Reported measurements

Researchers measured SnO2 (P42/mnm, nanostructure, UV-visible absorbance of a dispersion in ethanol) and found that its optical gap is 4.0 eV.
Researchers measured LiNbO3 (R3c, UV absorption edge at an absorption coefficient of 20 cm-1) and found that its optical gap is 3.9 eV.
When Cs3Sb2Br9 (P-3m1, film) is measured, the optical gap is 2.9 eV.
When TaNO (P21/c, at an unstated temperature, by diffuse reflectance) is measured, the optical gap is 2.4 eV.